Values from experiment

Tb2Sn2O7 (Fd-3m, fitted above 40 K, from the inverse susceptibility) was studied experimentally, and its effective paramagnetic moment equals 9.8 μB. As measured, YbAgGe (P-62m, roughly, fitted above about 20 K, from the magnetic susceptibility, on a single crystal) is found to have an effective paramagnetic moment of 4.4 μB. EuZn2Sb2 (P-3m1, along c, by magnetic susceptibility, on a single crystal) was studied experimentally, and its effective paramagnetic moment equals 8 μB. As measured, CeIr3Si2 (Imma, along b, fitted above 100 K, from the magnetic susceptibility, on a single crystal) is found to have an effective paramagnetic moment of 2.6 μB. As measured, Gd(CuSi)2 (I4/mmm, fitted above 60 K, from a Curie–Weiss fit, on a polycrystal) is found to have an effective paramagnetic moment of 8 μB. EuGa4 (I4/mmm, from the paramagnetic susceptibility) was studied experimentally, and its effective paramagnetic moment equals 7.9 μB. As measured, Tm5Ni2In4 (Pbam, whose grains had a preferred orientation, fitted above about 70 K, from a Curie–Weiss fit, on a polycrystal) is found to have an effective paramagnetic moment of 7.7 μB. As measured, ErGeRh (Pnma, from a Curie–Weiss fit, on a polycrystal) is found to have an effective paramagnetic moment of 9.7 μB. As measured, CeRuPO (P4/nmm, fitted above 150 K, by magnetic susceptibility, on a single crystal) is found to have an effective paramagnetic moment of 2.4 μB.